composition, source, core-level binding energy [eV]
"NbSe2 (P63/mmc, for the 3d5/2 line, counted from the Fermi level, at room temperature, by x-ray photoemission, on a sample crystallised from an amorphous precursor, for Nb)", measured, 203.18
"SrVO3 (Pm-3m, for the 1s line, counted from the Fermi level, at room temperature, by x-ray photoemission, on a film, for O)", measured, 529.7